Measured properties

## NaF (Fm-3m, powder, 295 K): First pressure derivative of the isothermal bulk modulus, dK/dP, of rock-salt NaF at zero pressure and 295 K (positive: stiffens under compression), from a fourth-order Birch-Murnaghan fit to data over 0-25 GPa
Lab-measured results
value: 5.72 GPa/GPa

## FeSi (P213): Pressure derivative of the adiabatic bulk modulus, dKS/dP at zero pressure, from data up to 8 GPa (positive means stiffening under compression; KS0 = 168.9 GPa)
Lab-measured results
value: 6.6 GPa/GPa

## Mg2GeO4 (Fd-3m, polycrystal): Pressure derivative dG/dP of the isotropic shear modulus of Mg2GeO4 spinel under hydrostatic pressure up to 3 GPa (positive: stiffens on compression)
Lab-measured results
value: 1.2 GPa/GPa